Band gap
- PbS₃Ta: 0 eV
- Ba₃Zr₂S₇: 1.28 eV
- SnBi₂S₄: 0.54 eV
- La₄Ge₃S₆O₆: 3.67 eV
- Sm₄GaSbS₉: 2.23 eV
- Hg₇InS₆Cl₅: 2.54 eV